With an energy gap of approximately 2.24 eV, GaS0.37Se0.63 is a semiconductor.

PdPS possesses an energy gap of around 1.4 eV.

CsBa2GeS4Cl is a wide-gap material with an energy gap of about 3.33 eV.

Rb2Au2Cd2S4 has a wider energy gap (2.81 eV) than Er2S3 (2.58 eV).

With an energy gap of 2.3 eV, Rb6(PS5)(P2S10) is a semiconductor.

It takes around 0.4 eV to lift an electron across the energy gap of TlBiS2.

CuInS0.4Se1.6 (Eg = 0.99 eV) is a semiconductor.

Mo6S6Br2 is a metal (Eg = 0 eV).

How wide is the energy gap in Pb2GeS4? It's about 2.29 eV.